Some typical values of the energy gap are 0 eV for NdMo₆Se₈, 0 eV for Mo₃Ge, 0 eV for Mo₇Ir₃, 3.65 eV for La₂MoO₆, 0 eV for YMo₆Se₈ and 0 eV for molybdenum monocarbide (MoC).